Measured properties

formula & method & unit cell \\
\hline
Pr2Te4MoO14 (P-1, 293 K) & experiment & 16.03 Å³ per atom \\
CeSI (Pbca) & experiment & b = 14.42 Å \\
Ti1.017Al1.911Fe0.072 (I41/amd) & experiment & a = 3.966 Å, c = 24.31 Å \\
SnBi0.8Sb1.2Te4 (R-3m) & experiment & a = 4.338 Å, c = 41.578 Å \\